Some typical values of the band gap are 3.58 eV for Ba0.75Sr1.25ZnWO6, 1.08 eV for Ba2YGaTe5, 1.42 eV for Ag2BaSnSe4, 3.71 eV for BaBiClO2, 0.9 eV for BaBiSe3 and 6.97 eV for Ba2Mg(BO2)6.